The band-gap energy is 1.1 eV for IrP2, 0 eV for Ir4Lu5Si10, 0 eV for UIr2Si2, 0 eV for Eu2Ga3Ir, 3.2 eV for K3Li2Nb5O15, 0 eV for K(NiSe)2, 2.32 eV for KGaGeSe4, 2.05 eV for KAl0.33Te1.67O6, 1.8 eV for KP15 and 0 eV for K.